BaSrTa₂(NO₂)₂ is known to have a gap of approximately 1.95 eV.

Sr₂Mg(BO₃)₂ exhibits a gap of 7.21 eV.